TiO2 (I41/amd, powder, along c, 300 K): Linear thermal expansion coefficient along the c axis at room temperature (27 degC), in static air, after the change from anatase to rutile: rutile's own value, against 7.7543e-6 1/K for anatase in the same study (positive is expansion on heating) by measurement -> value 8.7164 1e-6 1/K